C16H24Cl4CuN2
Band-gap energy: 2.53 eV

MgSnN2
Band-gap energy: 2.3 eV

CaMg1.42Zn0.58N2
Band-gap energy: 2.8 eV

Li0.8Zn0.2Ge1.8Ga0.2N3
Band-gap energy: 3.54 eV